The accepted value for the forbidden gap of Na₂In₂GeSe₆ is 2.47 eV. Consider TlFeSe₂, which has a forbidden gap of about 0.68 eV. The forbidden gap of NaH₃(SeO₃)₂ is around 4.95 eV. For SnSe0.9Te0.1, E_g = 0.76 eV.